Measured properties

| composition | unit cell, measured |
|---|---|
| C24H18N6 (P-1, 298 K) | a = 6.899 Å, b = 8.655 Å, c = 9.67 Å |
| Mg3Ir (P63/mmc) | a = 4.549 Å, c = 8.229 Å, 18.43 Å³ per atom |
| H8PtC2N2Cl2 (P-1, 294 K) | 10.53 Å³ per atom |
| InTe2O5F (C2221, 293 K) | a = 6.964 Å, b = 11.3 Å, c = 13.088 Å, 14.30 Å³ per atom |
| Li7PN4 (P-43n, powder, cubic anti-fluorite superstructure) | a = 9.365 Å |
| BaTi4O9 (Pmmn) | a = 3.794 Å, b = 14.527 Å, c = 6.293 Å |
| Mg0.9965Ti0.9965Cr0.007O3 (R-3) | a = 5.055 Å, c = 13.897 Å |
| KCdAu3C6N6 (P312, 205 K) | a = 6.811 Å, c = 8.267 Å, 19.53 Å³ per atom |
| KSnSO4F (P-1) | 16.49 Å³ per atom |
| PTeCl9 (Ima2) | a = 16.64 Å, b = 12.52 Å, c = 12.1 Å, 28.65 Å³ per atom |
| C8H4N2O2S (P21/c, 120 K) | a = 17.338 Å, b = 6.746 Å, c = 14.55 Å |
| Lu3(SiNi3)2 (Im-3m) | a = 8.659 Å |
| Na2WO4 (Fd-3m, ceramic, cubic spinel, 300 K) | a = 9.122 Å |
| BaZnTe2O7 (Ama2, 296 K) | a = 5.55 Å, b = 15.316 Å, c = 7.31 Å, 14.12 Å³ per atom |
| LiCr0.4Mn1.6O4 (Fd-3m) | a = 8.213 Å |
| Ta0.9261W0.0739 (Im-3m) | a = 3.296 Å |